Cu0.59Ga0.575Ge0.42S2
Band gap: 2.41 eV

Cu2MnSnS4
Band gap: 1.59 eV

Sr0.95Ti0.995Cu0.005O3
Band gap: 3.3 eV

CuCl
Band gap: 3.4 eV

RbTb2CuSe4
Band gap: 1.62 eV

GaCuO2 (Pna21)
Band gap: 1.47 eV